Experimental results

[experimental] TiFeBi0.9Sm0.1PbO6 (P4mm): highest zone-centre phonon = 687.4 cm⁻¹
[experimental] C3H4N2O (P212121): highest zone-centre phonon = 3119 cm⁻¹
[experimental] KNaMoO2F4 (P4/nmm): highest zone-centre phonon = 969 cm⁻¹
[experimental] InAs (F-43m, zincblende, 300 K): highest zone-centre phonon = 217.4 cm⁻¹
[experimental] Mg2SiO4 (Pnma, 293 K): highest zone-centre phonon = 975 cm⁻¹
[experimental] Li2ZnCl4 (Fd-3m, powder): highest zone-centre phonon = 291 cm⁻¹
[experimental] Sb2Te3 (R-3m, film, rhombohedral): highest zone-centre phonon = 169.9 cm⁻¹
[experimental] Na4HgP2 (R-3m, powder): highest zone-centre phonon = 350 cm⁻¹
[experimental] CuTe2Cl (P21/c, powder): highest zone-centre phonon = 217 cm⁻¹
[experimental] K2PdBr4 (P4/mmm, powder): highest zone-centre phonon = 254 cm⁻¹
[experimental] RbPbCO3F (P-6m2, powder): highest zone-centre phonon = 1410 cm⁻¹
[experimental] NaAuSe2 (P21/c, powder): highest zone-centre phonon = 236 cm⁻¹